For Cd0.97Be0.03Te, the band gap is around 1.61 eV.

Ba₂CoWO₆ is a semiconductor with a band gap of 2.46 eV.

BaGe₃ is metallic, so its band gap is 0 eV.

Take the band gap of BaSn₂S₅ to be about 2.35 eV.

E_g(Ba₂ScSbO₆) = 4.2 eV.

BaHgGeSe₄ is a semiconductor with a band gap of approximately 2.49 eV.

Barium metal (Ba) has no band gap: it is a metal.

For BaZnBO₃F, the band gap is around 5.56 eV.

The conduction band of Ba₂Cr₄GeSe₁₀ lies around 0.64 eV above its valence band.

Ag₂BaGeS₄ has a 2.12 eV band gap.